Nb3B2 is a metal (Eg = 0 eV). YOs3B2 is a metallic conductor, and has no band gap. CuBS2 and La2CaB10O19 have band gaps of 3.61 and 8.3 eV, respectively. B4NdRh4 is metallic, so its band gap is 0 eV. Cr5B3 is a metallic conductor, and has no band gap.